Table 2. Bandgap of some solids
Material	$E_g$ (eV)
Sr2GeGa2S6O	3.15
NbGe2	0
Nd4(GeS4)3	2.62
CuSm3GeS7	2.29
Ba3GeTeS4	2.5
Cu2PbGeS4	1.55